Table 4. Band gap of some solids
Material	Eg (eV)
Cs3Bi2Cl9	3.28
Cs2NaBiCl6	3.42